BiRh is a metallic conductor, and has no forbidden gap. Ge₁₀Rh₄Y₅ has a forbidden gap of 0 eV. It is a metal. The forbidden gap of CeRhAl₄Si₂ is 0 eV, as it is metallic. The forbidden gap of Rh₂Y₃ is 0 eV, as it is metallic. What is the forbidden gap of RhZr₂? It has none, as it is a metal. The forbidden gap of Rh₃Th₇ is 0 eV, as it is metallic. Rh₂Te is a metallic conductor, and has no forbidden gap. NpRh₃ has no forbidden gap: it is a metal. CeRh₂ has a forbidden gap of 0 eV. It is a metal. What is the forbidden gap of Rh₁₇S₁₅? It has none, as it is a metal.